Eg(Lu3Ga5O12) = 5.53 eV.

The conduction band of Ga0.51In0.49P lies 1.9 eV above its valence band.

InGaS3 is known to have a gap of 2.73 eV.

Take the gap of GaNb4S8 to be around 0.13 eV.